YbNi4P2 has no band gap: it is a metal.

What is the band gap of Y3Ni? It has none, as it is a metal.

LuNiBC has a band gap of 0 eV. It is a metal.

Ni2Si is a metal, with no band gap.

PrNi2B2C has no band gap: it is a metal.

For NbNi2Al, the band gap is zero.